Consider lanthanum orthotellurate, which has a band gap of 4.3 eV. BaLa4Ti4O15 exhibits a band gap of 3.85 eV. LaInPt has no band gap: it is a metal. What is the band gap of LaAg? It has none, as it is a metal.